The band gap of K₂BaP₂S₆ is approximately 4.1 eV.

NaIn₅S₈ (Eg = 2.4 eV) is a semiconductor.